How wide is the band gap in Pr3IrO7? It's 0.5 eV. IrMo3 has a band gap of 0 eV. It is a metal.